Measured properties

MgO (Fm-3m) | measured | unit cell a = 4.22 Å, 9.39 Å³ per atom
Mn5Si3 (P63/mcm) | measured | unit cell a = 6.897 Å, c = 4.808 Å, 12.38 Å³ per atom
ReH6C3S3O (P21/c, 293 K) | measured | unit cell 12.93 Å³ per atom
HoPdAl (P-62m, 295 K) | measured | unit cell a = 7.186 Å, c = 3.932 Å
Ba2MgB2O6 (R-3m) | measured | unit cell a = 5.343 Å, c = 16.52 Å, 12.38 Å³ per atom
V3Pb2O9 (P1, 293 K) | measured | unit cell 13.55 Å³ per atom
Cs2Ca3S4O16 (P21/c, 299 K) | measured | unit cell 16.04 Å³ per atom
KGdTe4 (P4/nbm) | measured | unit cell a = 6.843 Å, c = 8.676 Å, 33.85 Å³ per atom
H7C6NO (C2/c, 100 K) | measured | unit cell 9.85 Å³ per atom
CuPH5C2O4 (P21/c, 293 K) | measured | unit cell 10.57 Å³ per atom
C5H3BF2N2 (C2/m, 295 K) | measured | unit cell 11.02 Å³ per atom
Cs6K3GaSb4 (P63/mmc) | measured | unit cell a = 10.972 Å, c = 11.501 Å, 42.82 Å³ per atom